Bi2S3 has a 1.3 eV band gap. Cs3Bi2Br9 is known to have a band gap of 2.54 eV. The band gap in Cs3Sb0.26Bi1.74Cl9 amounts to approximately 2.95 eV. For LiMgBi, the band gap is approximately 0.4 eV.